Values from experiment

Experiments find that BaZrB2O6 (R3c) has a unit cell of a = 5.167 Å, c = 33.913 Å, 13.07 Å³ per atom.
Experiment gives CuH6C6N4Cl2 (P21, 298 K) a unit cell of 11.55 Å³ per atom.
Experiment gives CdI2 (P3m1) a unit cell of a = 4.24 Å, c = 82.02 Å, 35.47 Å³ per atom.
Experiment gives LaZnAsO (P4/nmm, powder) a unit cell of a = 4.103 Å, c = 9.078 Å.